| Crystal | Energy gap (eV) |
|---|---|
| Lu2S3 | 3.18 |
| Cu2PbSiS4 | 1.69 |
| Y2Ti2O5S2 | 1.9 |
| Tl2S | 1.2 |
| PrSF | 2.6 |
| PtS2 | 0.95 |
| K2Cu2ThS4 | 2.17 |
| KCuLa2S6 | 2.4 |
| CdTm2S4 | 2.4 |
| Li2ZnSnS4 | 2.87 |